Experimental results

compound & method & refractive index \\
\hline
CaCl2 (Pnnm, at 589.3 nm, greatest principal value) & experiment & 1.6 \\
SiC (P63mc, 4-layer polytype, along c, 300 K) & experiment & 2.6 \\
MoTe2 (P63/mmc, at 1550 nm, 2H, along c) & experiment & 3.3 \\
ZnTe (F-43m, at 600 nm, 293 K) & experiment & 3 \\
CuInSe2 (I-42d, at 1378 nm, chalcopyrite, in the basal plane, 300 K) & experiment & 2.9 \\
Na0.976Mn0.987Fe0.032Al0.004Ti0.001Mg0.001Si1.987O6 (C2/c, at 589 nm, least principal value) & experiment & 1.7 \\
BaTiSe3 (P63/mmc, at 10000 nm, in the basal plane) & experiment & 3.2 \\
HgO (Pnma, at 671 nm, least principal value) & experiment & 2.4 \\
Ca0.38Sr0.31Ba0.31F2 (Fm-3m, at 1539 nm) & experiment & 1.4 \\
Na2CO3 (C2/m, at 589 nm, least principal value) & experiment & 1.4 \\
N4H4 (Pmna, powder, at 589 nm, least principal value) & experiment & 1.5 \\
Al0.74Ga1.26O3 (R-3c, along c) & experiment & 1.8 \\
Ba5P3O12Cl (P63/m, at 589 nm, in the basal plane) & experiment & 1.7 \\
Mg2GeO4 (Fd-3m, powder, at 589 nm) & experiment & 1.8 \\
(NH4)2PdCl4 (P4/mmm, at 589 nm, along c) & experiment & 1.5 \\
Ge3N4 (Fd-3m) & experiment & 2.4 \\
Al0.419Ga0.581N (P63mc, film, at 1064 nm, along c) & experiment & 2.2 \\
Sb2O3 (Pccn, along a) & experiment & 2.2 \\
KTa0.91Nb0.09O3 (Pm-3m, at 1539 nm) & experiment & 2.2 \\
CdGeP2 (I-42d, at 5000 nm, along c) & experiment & 3.2 \\
CaSO4 (Cmcm, powder, at 589 nm, greatest principal value) & experiment & 1.6 \\
PbFCl (P4/nmm, at 589 nm, in the basal plane) & experiment & 2.1 \\
Si (Fd-3m, at 10000 nm, diamond cubic, 300 K) & experiment & 3.4 \\
CuGa0.95In0.05Se2 (I-42d, at 886 nm, chalcopyrite, in the basal plane, 300 K) & experiment & 2.9 \\